Some typical values of the bandgap are 5.38 eV for Sr2ScO3F, 1.42 eV for SrCuO2, 0.4 eV for Sr(RuO3)2, 0 eV for tantalum monophosphide (TaP), 0 eV for TaAl and 0 eV for Ta3Pb.